| Compound | Band gap (eV) |
|---|---|
| RbBiGeS4 | 2.23 |
| rubidium hydride (RbH) | 4.91 |
| RbSb | 0.88 |
| rubidium iodide | 6.1 |
| RbZnAgS2 | 2.05 |
| RbPb2Cl2Br3 | 3.62 |
| RbCuTeS3 | 1.95 |
| rubidium chloride | 8.29 |
| Rb7Sb3Cl16 | 3.27 |
| Rb4GeP4S12 | 3.0 |